Cs2TiAg2S4 has a band gap of around 2.44 eV.

Titanium digermanide (TiGe2) has no band gap: it is a metal.

What is the band gap of lanthanum dititanate? It is 3.8 eV.

With a band gap of 0.3 eV, barium titanium sulfide is a narrow-gap material.